Some typical values of the bandgap are 1.47 eV for Tl2TeI6, 0 eV for Hg5Tl7, 3.2 eV for TlCl and 1.71 eV for Tl2CdGeSe4.